K₈Na₃Tl₁₃ is a metal, with no band gap. Tl₂Hg₃Te₄ possesses a band gap of around 0.9 eV. ThTl₃ is a metallic conductor, and has no band gap. Tl₂TeI₆ possesses a band gap of about 1.47 eV.